HfIrSi is a metallic conductor, and has no energy gap.

For IrAs2, the energy gap is 1.0 eV.

The energy gap of IrZn2 is 0 eV, as it is metallic.

Ca3Ir4Ge4 is a metallic conductor, and has no energy gap.

Na2IrO3 is a narrow-gap material. Its energy gap is around 0.42 eV.

TaIrGe has a 1.64 eV energy gap.